Xe (Fm-3m, 25 K): Relative free-energy difference between hcp and fcc xenon at 25 K (dimensionless; positive means hcp lies above fcc), obtained through a simple model from the stacking-fault energy measured by electron microscopy; uncertainty 2e-3 by measurement -> value 6 1e-3 1